What is the energy gap of PdPAs? It is approximately 0.45 eV. What is the energy gap of IrP2? It is 1.1 eV. How wide is the energy gap in ZnP2 (P41212)? It's 2.21 eV. The valence and conduction bands of KPAuSe3 are separated by 1.93 eV. NiPSe3's energy gap is about 1.2 eV. P (black) exhibits an energy gap of approximately 0.3 eV.